The bandgap in bismuth telluride (Bi2Te3) amounts to around 0.15 eV.

Lanthanum sesquitelluride is known to have a bandgap of about 1.4 eV.

For MoH2Te2O8, Eg = 3.39 eV.

For CuTe2I, the bandgap is 1.2 eV.

With a bandgap of 2.63 eV, Hg3Te2Cl2 is a semiconductor.

For KCu4S2Te, the bandgap is zero.